Pentatitanium trisilicide (Ti5Si3) is metallic, so its band gap is 0 eV. How wide is the band gap in ReSi1.75? It's 0.15 eV. LaIrSi3 is metallic, so its band gap is 0 eV. Another example is Li2Cd3(SeO3)4, with a band gap of around 4.88 eV. It takes 1.5 eV to lift an electron across the band gap of bismuth selenobromide (BiSeBr). It takes 2.27 eV to lift an electron across the band gap of manganese phosphorus triselenide (MnPSe3). The band gap of SnMo6Se8 is 0 eV, as it is metallic. Going from thallium monoselenide (TlSe) to cuprous selenide (Cu2Se), the band gap rises from 0.74 eV to 1.2 eV. MgGa2Se4 (I-4)'s band gap is 2.96 eV.